For InAs0.81P0.19, Eg = 0.56 eV. RuPAs (Eg = 0.8 eV) is a semiconductor.